The band gap of stannous selenide (SnSe) is 0.9 eV. CuGaSnSe4 is characterized by a band gap of around 1.42 eV. Cu6Sn5 has no band gap: it is a metal. The conduction band of Tl0.8In0.8Sn0.2Se2 lies approximately 1.79 eV above its valence band.